GaN (F-43m, film, 2 K): Band-gap renormalisation coefficient K of Si-doped cubic GaN, with gap change = K n^(1/3) for free-electron density n in cm-3; negative means the gap narrows with Si doping. Deduced from the 2 K photoluminescence edge at n of about 5e19 cm-3 after subtracting an estimated 240 meV of band filling by measurement -> value -5.7 10^-8 eV cm